The energy gap of As0.72P0.28 (0.17 eV) is narrower than that of AlP (2.45 eV). LaCoPO is a metal, with no energy gap. Ag3PS4 (E_g = 2.43 eV) is a semiconductor.